The bandgap of NiC₂(SN)₂ is 2.5 eV. Nb₂SnC is a metallic conductor, and has no bandgap.